Measured properties

[experimental] Mn3Cr2Si3O12 (Ia-3d): unit cell = a = 11.78 Å, 10.22 Å³ per atom